| Material | Eg (eV) |
|---|---|
| Cu₂BaSiSe₄ | 2.62 |
| KCu₃S₂ | 1.46 |